{"formula": "WS2 (P63/mmc, film, 1 layer): Depth of the lower of the two empty in-gap levels of a single neutral S vacancy in monolayer WS2, below the conduction band minimum (positive = below the CBM; ±5 meV; measured gap of the sheet 2.5 eV)", "source": "experimental", "value [meV]": 774}
{"formula": "AlGaAs2 (F-43m, 2 K): Valley-orbit splitting (magnitude) between the A1 and E states of the shallow, X-valley Te donor level in Al0.42Ga0.58As doped with 3e18 cm-3 Te, estimated from the measured ESR g-factor anisotropy", "source": "experimental", "value [meV]": 20}
{"formula": "SiC (F-43m, 3-layer polytype, film): Thermal ionisation energy of the nitrogen donor in 3C-SiC at 1.5e19 N atoms per cm3 (about 0.03% of C sites): depth of the level below the conduction band, positive meaning inside the gap", "source": "experimental", "value [meV]": 15}
{"formula": "SiC (P63mc, 4-layer polytype): ionisation energy (depth below the conduction band edge) of the P donor on the cubic site of 4H-SiC, where P replaces Si rather than C", "source": "experimental", "value [meV]": 120}
{"formula": "ZnSe (F-43m): Binding energy of the electron on an isolated In donor on the Zn site in cubic ZnSe (dilute limit): depth of its 1s level below the conduction-band minimum (positive = below the band edge), uncertainty 0.6 meV", "source": "experimental", "value [meV]": 28.9}